{"formula": "GaAs (F-43m, at 298 K, by tin solution calorimetry)", "source": "measured", "formation enthalpy [kJ/mol]": -88}
{"formula": "PbTiO3 (P4mm, 298 K)", "source": "measured", "formation enthalpy [kJ/mol]": -1190}
{"formula": "TeO2 (P43212)", "source": "measured", "formation enthalpy [kJ/mol]": -322}
{"formula": "U0.97Ti2.03O6 (C2/m, 298 K)", "source": "measured", "formation enthalpy [kJ/mol]": -2980}